TmPd2Pb (Fm-3m) | experimental | unit cell a = 6.72 Å
ZnCr0.25Fe1.75O4 (Fd-3m, 295 K) | experimental | unit cell a = 8.43 Å
DyNiC2 (Amm2, polycrystal, 295 K) | experimental | unit cell c = 6.038 Å
Na4NiTeO6 (P-1, 293 K) | experimental | unit cell 11.50 Å³ per atom
CuClLaTa2O7 (Pbam, powder, orthorhombic layered perovskite superstructure, 1.8 K) | experimental | unit cell a = 7.766 Å, b = 7.764 Å, c = 11.737 Å
RbAgF3 (I4/mcm) | experimental | unit cell a = 6.335 Å, c = 8.44 Å, 16.94 Å³ per atom
ZnCr2O4 (Fd-3m, powder, normal spinel, 298 K) | experimental | unit cell a = 8.329 Å
Na5CoSO2 (P4/mmm) | experimental | unit cell a = 4.598 Å, c = 8.056 Å, 18.92 Å³ per atom
C3Cl5 (P21/c, 193 K) | experimental | unit cell 20.72 Å³ per atom
Fe3C (Pnma, 140 K) | experimental | unit cell a = 5.084 Å, b = 6.743 Å, c = 4.514 Å, 9.67 Å³ per atom
Ho3TaO7 (Cmcm, powder, 295 K) | experimental | unit cell a = 7.427 Å, b = 10.489 Å, c = 7.452 Å
GeH4 (P212121, powder, 5 K) | experimental | unit cell a = 4.539 Å
Na2H16SO12 (P-1, 293 K) | experimental | unit cell 8.45 Å³ per atom
SrWO4 (I41/a, powder) | experimental | unit cell a = 5.408 Å
SiO2 (P42/mnm) | experimental | unit cell a = 4.181 Å, c = 2.666 Å, 7.77 Å³ per atom
Ho4O4Se3 (Cmcm, powder, 295 K) | experimental | unit cell b = 12.402 Å
Cs2TlCl5 (Pnma) | experimental | unit cell a = 9.337 Å, b = 7.493 Å, c = 14.861 Å, 32.49 Å³ per atom
YbCu4Ag (F-43m, polycrystal) | experimental | unit cell a = 7.07 Å
H6C5N2O3 (P21/c, 296 K) | experimental | unit cell 10.01 Å³ per atom
SrCrP2O7 (P21/c, 293 K) | experimental | unit cell 12.87 Å³ per atom
HfCo2Sn (Fm-3m) | experimental | unit cell a = 6.218 Å, 15.03 Å³ per atom
LiH3Se2O6 (Pc) | experimental | unit cell 10.82 Å³ per atom
Cs2K2B10O17 (C2/c) | experimental | unit cell 13.21 Å³ per atom
Bi2Te2SeO10 (C2/c, 173 K) | experimental | unit cell b = 7.484 Å